In the laboratory, Bi(BO2)3 (C2, 293 K) shows an elastic constant C46 of -18.6 GPa.